Take the band gap of Rb2Hg6S7 to be 1.55 eV.

SiSn2S4 is a semiconductor with a band gap of around 2.0 eV.

The band gap of NiSbS is 0 eV, as it is metallic.

Cu2SrSiS4 is characterized by a band gap of 3.04 eV.

Rb2Hg3Sn2S8 is a semiconductor. Its band gap is 2.4 eV.

RbBiGeS4 has a 2.23 eV band gap.